Laboratory data

compound & method & highest zone-centre phonon [cm⁻¹] \\
\hline
YGa3(BO3)4 (R32, powder) & experiment & 1330 \\
Mn4Nb2O9 (P-3c1, polycrystal, 295 K) & experiment & 773 \\